The energy gap is 0 eV for GePtYb, 0 eV for AlPt, 0 eV for BaPt2Sb2, 0 eV for PtNb, 0 eV for UPt4Ge12 and 0.64 eV for PtS.